[experimental] Na2VTi(PO4)3 (R-3c, powder, NASICON rhombohedral, hexagonal setting): unit cell = a = 8.6 Å, c = 21.82 Å